Measured properties

## Nb (Im-3m, film): Increase of the bcc lattice constant of Nb per atomic percent of dissolved Pb, from a linear fit over the concentrated range of 15 to 23 at.% Pb (positive means expansion)
Experimental results
value: 4 10^-4 nm per at.% Pb